Experimental results

According to lab measurements, Zr2Co0.583Ni0.417 (I4/mcm, along c, 303 to 573 K) has a linear thermal expansion coefficient of -1 10⁻⁶/K.
In the laboratory, CaCu3Ti3.76Fe0.24O12 (Im-3, 298 K) shows a linear thermal expansion coefficient of 8.6 10⁻⁶/K.
In the laboratory, PuO2 (Fm-3m, 298 to 1693 K) shows a linear thermal expansion coefficient of 11 10⁻⁶/K.
According to lab measurements, ZrSiO4 (I41/amd, in the basal plane, 293 to 793 K) has a linear thermal expansion coefficient of 3.2 10⁻⁶/K.
In the laboratory, TiC0.3N0.7 (Fm-3m, 298 to 1273 K) shows a linear thermal expansion coefficient of 9.1 10⁻⁶/K.
In the laboratory, FeSi2 (Cmce, polycrystal, 273 K) shows a linear thermal expansion coefficient of 7.7 10⁻⁶/K.
In the laboratory, Co0.6Ni0.4Zr2 (I4/mcm, 303 to 573 K) shows a linear thermal expansion coefficient of 9 10⁻⁶/K.
In the laboratory, Ni3V2O8 (Cmce, powder, along b, 299 to 873 K) shows a linear thermal expansion coefficient of 7.5 10⁻⁶/K.
According to lab measurements, Lu1.97Yb0.03O3 (Ia-3, 295 K) has a linear thermal expansion coefficient of 5.9 10⁻⁶/K.
In the laboratory, LiGaTe2 (I-42d, powder, chalcopyrite, in the basal plane, 303 to 563 K) shows a linear thermal expansion coefficient of 19 10⁻⁶/K.
In the laboratory, CuZn2InS4 (F-43m, powder, sphalerite, cation-disordered, 300 K) shows a linear thermal expansion coefficient of 8.7 10⁻⁶/K.
In the laboratory, NaIO4 (I41/a, powder, along a, 273 K) shows a linear thermal expansion coefficient of 37 10⁻⁶/K.
In the laboratory, UAl2 (Fd-3m, 273 to 573 K) shows a linear thermal expansion coefficient of 15 10⁻⁶/K.
According to lab measurements, Fe2N0.658C0.262 (P-31m, along c, 295 to 573 K) has a linear thermal expansion coefficient of 14 10⁻⁶/K.
In the laboratory, ZnSe (F-43m, 300 K) shows a linear thermal expansion coefficient of 7.8 10⁻⁶/K.
In the laboratory, C (Fd-3m, 300 K) shows a linear thermal expansion coefficient of 1.1 10⁻⁶/K.
According to lab measurements, Au (Fm-3m, at 300 K) has a linear thermal expansion coefficient of 14 10⁻⁶/K.
According to lab measurements, Cu (Fm-3m, polycrystal, 323.15 K) has a linear thermal expansion coefficient of 17 10⁻⁶/K.
In the laboratory, Al2.01SiO4.43F1.57H0.43 (Pnma, 298 to 1173 K) shows a linear thermal expansion coefficient of 6.7 10⁻⁶/K.
In the laboratory, Nb4AlC3 (P63/mmc, polycrystal, in the basal plane, 298 to 873 K) shows a linear thermal expansion coefficient of 7 10⁻⁶/K.
In the laboratory, Y5.64Yb0.3Er0.06WO12 (R-3, 303 to 573 K) shows a linear thermal expansion coefficient of 10 10⁻⁶/K.
In the laboratory, CaSO4 (Cmcm, powder, along a, 295 K) shows a linear thermal expansion coefficient of 8 10⁻⁶/K.